Take the energy gap of RbEr₂AsS₇ to be around 2.42 eV. Tl₂S₅ is a semiconductor. Its energy gap is 1.5 eV. The energy gap is 2.6 eV in Tl₂SiS₃, against 1.07 eV in SrFBiS₂. For LaFS0.51Se0.49, the energy gap is 2.35 eV. Another example is HfS1.66Se0.34, with an energy gap of 1.73 eV.